The conduction band of Zr0.8Ti0.2S3 lies 1.65 eV above its valence band. Thallium vanadium sulfide possesses a bandgap of approximately 1.8 eV. SnS0.4Se1.6's bandgap is 1.41 eV. The conduction band of KBi3S5 lies 1.26 eV above its valence band. Another example is In4S5, with a bandgap of 0.9 eV. Cs2Hg3S4 has a wider bandgap (2.81 eV) than Cs2HgSn3S8 (2.72 eV). Pb7S2Br10 is a semiconductor with a bandgap of 2.0 eV. Tl3SbS3 is a semiconductor with a bandgap of 1.8 eV. How wide is the bandgap in Pb7Sb8S19? It's 1.4 eV.